Gap
- CuSe3Br: 2.0 eV
- Ta2PdSe6: 0 eV
- Sc2Se3: 2.13 eV
- InCuSeS: 1.2 eV
- BaSe3: 1.6 eV
- CsHgSbSe3: 1.65 eV
- RhSeCl: 1.4 eV
- NdMo6Se8: 0 eV
- TlInSe2: 1.21 eV
- Pd4Se: 0 eV